| Compound | Band gap (eV) |
|---|---|
| Ca2FeOsO6 | 1.2 |
| Os2Nb | 0 |
| cadmium diphosphide (CdP2) | 2.02 |
| boron subphosphide (B6P) | 3.3 |
| CeRu4P12 | 0.08 |
| aluminium phosphate | 8.1 |